For zinc germanium nitride, the band gap is approximately 3.3 eV. C18H14N2O2S2's band gap is 2.46 eV. Zn2NBr has a wider band gap (3.28 eV) than TaON (P21/c) (2.4 eV). NaH4C3N3O4 exhibits a band gap of approximately 5.06 eV. Zirconium mononitride (ZrN) has no band gap: it is a metal.